Band gap
- PrCrO3: 3.2 eV
- Ti4O7: 0.25 eV
- SnB2O3F2: 5.1 eV
- Ca2CdTeO6: 3.9 eV